composition, source, value [Ge fraction x]
"FeSi (P213): Approximate fraction x of Si replaced by Ge in FeSi1-xGex at which the gap, which shrinks as x rises, is lost in a first-order transition from semiconductor (lower x) to ferromagnetic metal (higher x)", measured, 0.25